| Material | Band gap (eV) |
|---|---|
| B4C | 2.09 |
| MnB2 | 0 |
| CuB2O4 | 4.0 |
| LaRh3B | 0 |
| BAs | 1.82 |
| YB2Ru3 | 0 |
| CeB2Rh2C | 0 |
| Cr5B3 | 0 |
| BC2N | 2.0 |
| Ba2LaBiO6 | 1.6 |